Table 8. Energy gap of some solids
Material	$E_g$ (eV)
yttrium iridate (Y₂Ir₂O₇)	0.4
Zn₂In₂O₅	2.9